The band gap of TaReSi is 0 eV, as it is metallic.

Rhenium disilicide (ReSi2) is known to have a band gap of 0.13 eV.

What is the band gap of Re2Y? It has none, as it is a metal.

For Al6Re, the band gap is zero.

What is the band gap of rhenium? It has none, as it is a metal.

Mo2Re is a metal (E_g = 0 eV).

The band gap of Re6S8Br2 is 1.7 eV.

La4Re6O19 has no band gap: it is a metal.

ReSi1.75 exhibits a band gap of approximately 0.15 eV.

ReBe22 has a band gap of 0 eV. It is a metal.